CuTlTe₂ has a 0.9 eV forbidden gap. TlSbP₂Se₆ possesses a forbidden gap of 1.68 eV. Tl₂Hg₃S₄ possesses a forbidden gap of 2.05 eV. ThTl₃ is a metal, with no forbidden gap. Tl₄SiSe₄ is a semiconductor. Its forbidden gap is around 1.7 eV. Consider Tl₂Sn(AsSe₃)₂, which has a forbidden gap of around 1.08 eV.